BiSnSbO6 is a semiconductor with a bandgap of approximately 2.83 eV. Bi2Ga4O9 is a semiconductor with a bandgap of 2.75 eV. The accepted value for the bandgap of BiNiO3 is about 1.1 eV. BiOCl ($E_g$ = 3.22 eV) is a wide-gap material.